Experimental results

## Mn2AlB2 (Cmmm, 5 K): Net saturation moment at 5 K, averaged over Mn and Fe atoms, with 64% of the Mn replaced by Fe
Experimental results
value: 0.57 muB per transition-metal atom

## Mn3Ga (P63/mmc, polycrystal, 5 K): Net saturation moment at 5 K, averaged over Mn and Fe atoms, of hexagonal Mn2.9Ga with Fe replacing 75% of the Mn (not Ga)
Experimental results
value: 1.91 muB per transition-metal atom

## Mn2AlB2 (Cmmm, powder, 2 K): Net saturation moment at 2 K, averaged over Mn and Fe atoms, with 77.2% of the Mn replaced by Fe
Experimental results
value: 0.9 muB per transition-metal atom